Take the gap of OsSbS to be 1.2 eV.

Cs3Bi0.4Sb1.6Br9 is a semiconductor with a gap of 2.47 eV.

$E_g$(SbNbO4) = 3.1 eV.

BaGa2Sb2 exhibits a gap of approximately 0.35 eV.

The conduction band of InAs0.4Sb0.6 lies 0.1 eV above its valence band.

Mg3Sb2 is known to have a gap of 0.82 eV.